The band gap of Cu2ZnSn0.5Si0.5S4 is 1.7 eV.

Lanthanum disilicide is metallic, so its band gap is 0 eV.

For nickel monosilicide (NiSi), the band gap is zero.

Consider Sr2Si5N8, which has a band gap of about 4.68 eV.